With a band gap of about 0.65 eV, PdSSe is a semiconductor.

YbPd2Sn is metallic, so its band gap is 0 eV.